CuIn2Se3.5
Band gap: 1.22 eV

NaHfCuSe3
Band gap: 1.3 eV